Some typical values of the bandgap are 0 eV for Ca3Ge13Rh4, 3.25 eV for Na2ZnGe2S6, 0 eV for uranium rhodium germanium and 0 eV for CeCrGe3.